K₂Pb₃C₃O₉F₂ has a 4.32 eV band gap. Hg₂Nb₂O₇'s band gap is 1.8 eV. Pb₄(BO₃)₂SO₄ exhibits a band gap of 3.65 eV. Eg(Bi(BO₂)₃) = 4.55 eV. CuTaO₃ has a band gap of about 2.23 eV. The accepted value for the band gap of Ba3In2O5Cu2S0.5Se1.5 is 1.44 eV. Rh₂O₃ (I) has a band gap of 1.4 eV. Consider Ca₃GeO, which has a band gap of approximately 0.8 eV. Bi0.6Dy0.4VO4 exhibits a band gap of approximately 2.62 eV. Zn₂Te₃O₈'s band gap is approximately 3.75 eV.